Ca12Al14O33
Forbidden gap: 7.0 eV

MnAl3
Forbidden gap: 0 eV

Sr3Al2O6
Forbidden gap: 6.3 eV

CdAl2S4
Forbidden gap: 4.2 eV

CeIrAl4Si2
Forbidden gap: 0 eV

Cu3Al2
Forbidden gap: 0 eV

LaAl3Au
Forbidden gap: 0 eV

(Al0.17Ga0.83)2O3
Forbidden gap: 4.98 eV

Sr3AlSb3
Forbidden gap: 0.7 eV

Al2CdSe4
Forbidden gap: 2.95 eV